Gap
- K3GeS3(OH)(H2O): 3.7 eV
- CaGe3: 0 eV